When Nb0.9Pt0.1 (Im-3m) is measured, the unit cell is a = 3.26 Å.